| formula | elastic constant C44 [GPa], measured |
|---|---|
| MgO (Fm-3m, rock salt, 300 K) | 157.1 |
| Li3N (P6/mmm) | 17 |
| Ca (Fm-3m) | 16.3 |
| MoSe2 (P63/mmc) | 17.75 |